| Material | Eg (eV) |
|---|---|
| Cd4SiS6 | 2.75 |
| Mg0.457Mn0.543SiN2 | 3.6 |
| magnesium metasilicate (MgSiO3) | 8.8 |
| beryllium aluminium silicate | 8.9 |
| YAl2Si2 | 0 |
| silicon arsenide | 1.45 |